Measured properties

composition & method & unit cell \\
\hline
BaDy2Te4 (Pnma, 153 K) & experiment & a = 13.657 Å, b = 4.452 Å, c = 16.146 Å \\
Ba2VTe4HO13 (P21/c, 293 K) & experiment & 15.48 Å³ per atom \\
LaTiGe (P4/nmm, powder) & experiment & c = 8.013 Å \\
SrSeO3 (P21/m, 295 K) & experiment & 15.29 Å³ per atom \\
NaScS2 (R-3m, powder) & experiment & a = 3.751 Å \\
BaSm2CoO5 (Immm) & experiment & a = 3.788 Å, b = 5.903 Å, c = 11.703 Å, 14.54 Å³ per atom \\
CsCd0.995Bi0.005Cl3 (P63/mmc, doped, hexagonal perovskite) & experiment & a = 7.418 Å, c = 18.39 Å \\
CaTiO3 (Pnma, powder, orthorhombic perovskite) & experiment & a = 5.441 Å, b = 7.643 Å, c = 5.381 Å \\
Gd3Co3.25Al0.75 (Cmcm, 295 K) & experiment & a = 4.112 Å, b = 10.19 Å, c = 13.079 Å \\
CsErS2 (P63/mmc) & experiment & a = 4.041 Å \\
C8H9N3O2 (P-1, 120 K) & experiment & 9.11 Å³ per atom \\
GeSe (Pnma, powder, orthorhombic Pnma, Pnma setting, 300 K) & experiment & a = 10.828 Å, b = 3.834 Å, c = 4.382 Å \\
NaH0.7F0.3 (Fm-3m, 300 K) & experiment & a = 4.786 Å \\
C6H7O3N3 (P21/c, 120 K) & experiment & 8.66 Å³ per atom \\
LiNbO3 (R3c, 300 K) & experiment & a = 5.151 Å, c = 13.865 Å, 10.62 Å³ per atom \\
ZnH20S2N2O14 (P21/c) & experiment & 8.72 Å³ per atom \\